Table 7. Band gap of some solids
Material	$E_g$ (eV)
SiBiTe3	0.25
Bi(BO2)3	4.55
HgBi2S4	1.41
AgBiTe2	0.3
LaBi2ClO4	2.79
SrBi2Nb2O9	3.43
CsBi2	0
BiOIO3	3.2
BiOF	3.6
PbBi2Se4	0.32